| Material | $E_g$ (eV) |
|---|---|
| CdGa2S4 | 3.44 |
| Li2SrGeS4 | 3.75 |
| Cd4SiS6 | 2.75 |
| RuS1.90 | 1.25 |
| MoWS4 | 1.4 |
| Cu3AsS3 | 1.0 |